{"formula": "GaSe (P63/mmc): Approximate sulfur fraction x in GaSe1-xSx above which crystals take the beta (P63/mmc) stacking; at lower x they take the epsilon stacking", "source": "measured", "value [S/(S+Se) fraction]": 0.3}